Cd3In2Te6 possesses an energy gap of about 1.16 eV. What is the energy gap of LiIn(IO3)4? It is about 4.27 eV.